| Crystal | Gap (eV) |
|---|---|
| KEuSiS4 | 1.72 |
| CrSiTe3 | 0.4 |
| Ag2BaSiS4 | 2.2 |
| Si3(BiO3)4 | 4.35 |